When MgV2O5 (Cmcm) is measured, the unit cell is a = 3.692 Å.
When IrC5O2N4H6Cl (P21/c, 123 K) is measured, the unit cell is 12.83 Å³ per atom.
When Ir0.23Cr0.77O2 (P42/mnm, 71 nm) is measured, the unit cell is a = 4.42 Å, c = 2.98 Å.
Researchers measured ThZn2 (P6/mmm) and found that its unit cell is a = 4.2 Å, c = 4.17 Å, 21.23 Å³ per atom.
When BaCoF4 (Cmc21) is measured, the unit cell is a = 4.21 Å, b = 14.628 Å, c = 5.852 Å, 15.02 Å³ per atom.
When C7H5NdO7S (P-1, 293 K) is measured, the unit cell is 10.90 Å³ per atom.
Researchers measured GdRuGe (Pnma) and found that its unit cell is a = 7.093 Å, b = 4.429 Å, c = 7.233 Å.
Researchers measured RbScTe2O6 (P63mc, 293 K) and found that its unit cell is a = 5.837 Å, c = 11.783 Å.
Researchers measured Ag2HgGeS4 (Pmn21) and found that its unit cell is a = 8.025 Å, b = 6.868 Å, c = 6.596 Å.
When Ba3ScCO3F7 (Cmcm) is measured, the unit cell is a = 11.519 Å, b = 13.456 Å, c = 5.974 Å, 15.43 Å³ per atom.
Researchers measured Na3Li3Sc2F12 (Ia-3d) and found that its unit cell is a = 12.607 Å, 12.52 Å³ per atom.
Researchers measured DyH6C6SNO8 (P21/c, 293 K) and found that its unit cell is 11.22 Å³ per atom.